The band gap in S amounts to approximately 2.6 eV. Sm2Ti2S2O5 is characterized by a band gap of about 2.0 eV. Zn0.05Cd0.95S has a band gap of about 2.48 eV. With a band gap of approximately 1.08 eV, Ru2Si3 (orthorhombic) is a semiconductor. With a band gap of 0.2 eV, RuSi0.5Ge0.5 is a narrow-gap material. LuB2Ru3 is a metal, with no band gap. ScRuSi is a metallic conductor, and has no band gap. RuAsS (E_g = 1.2 eV) is a semiconductor. BaRu2As2 has no band gap: it is a metal. What is the band gap of Ru2Zr? It has none, as it is a metal.